Bi2Ti2O7's band gap is approximately 3.0 eV.

Bi2W2O9 is a semiconductor. Its band gap is around 3.0 eV.

RbBiS2 has a 1.36 eV band gap.

Bi2Rb is metallic, so its band gap is 0 eV.